Re₆S₈Br₂ is a semiconductor with a bandgap of around 1.7 eV. KPb₂Br₅ is a wide-gap material whose bandgap is 4.12 eV. The bandgap in KBr amounts to about 7.4 eV. Cs2SnI5.28Br0.72 has a bandgap of 1.29 eV. Another example is Cs2Sn0.25Ti0.75Br6, with a bandgap of 1.81 eV. Consider CuSe₃Br, which has a bandgap of approximately 2.0 eV.